ZnBi₁₂O₂₀ exhibits a band gap of approximately 2.69 eV. NH₄H₂PO₄ is an insulator whose band gap is approximately 6.8 eV. How wide is the band gap in dysprosium orthoniobate? It's approximately 4.93 eV. With a band gap of 4.5 eV, calcium gadolinium aluminate is a wide-gap material. Rubidium lanthanum tantalate (RbLaTa₂O₇) is a wide-gap material with a band gap of about 3.88 eV. SrCu₂O₂ (E_g = 3.3 eV) is a wide-gap material.